Experimental results

| compound | value [K], measured |
|---|---|
| Cs3CoBr5 (I4/mcm): Energy gained per Co atom, divided by Boltzmann's constant, on going from fully disordered (paramagnetic) spins to the antiferromagnetic ground state; positive means the ordered state is lower; exchange and dipolar parts together | 0.22 |
| TlInTe2 (I4/mcm, powder): Superconducting transition temperature at 5.7 GPa, the lowest pressure at which pressure-induced superconductivity was seen in the I4/mcm phase | 3.8 |
| Co (Fm-3m): Ferromagnetic Curie temperature of disordered fcc Co with 50 at.% of the Co replaced by Pt, down from 1388 K in pure fcc Co | 830 |
| Ni (Fm-3m, polycrystal): Ferromagnetic Curie temperature of Ni with 7.2 at.% Cr, lowered from 627 K in pure Ni | 248 |